The bandgap is 0 eV for MoAl3, 0 eV for Al2La, 6.2 eV for AlN, 0 eV for Nb3Al, 0 eV for LaNiAl, 0 eV for UAl3, 9.0 eV for Al2O3 (sapphire), 10.4 eV for LiSrAlF6, 0 eV for Ce3Al11 and 2.75 eV for Li3AlP2.